KAl0.33Te1.67O6
Gap: 2.05 eV

TeI (α)
Gap: 1.32 eV

BaZn(TeO₃)Cl₂
Gap: 4.48 eV

Sb₂Te₃
Gap: 0.3 eV

ZrTe₃
Gap: 0 eV

Ag₃AuTe₂
Gap: 0.58 eV